How wide is the gap in Ag2HgSnS4? It's 1.38 eV. AgZnPS4 exhibits a gap of approximately 2.76 eV. AgBiTe2 has a wider gap (0.3 eV) than Ag2Te (0.06 eV). For Ag2MoO4, the gap is 3.38 eV. NaAg2 is a metal (Eg = 0 eV).